Band gap
- AsP: 0.23 eV
- cadmium phosphorus triselenide: 2.28 eV
- MnP₄ (C2/c): 0.28 eV
- KEuPSe₄: 1.88 eV
- Nb₃P: 0 eV
- BaPS₃: 4.3 eV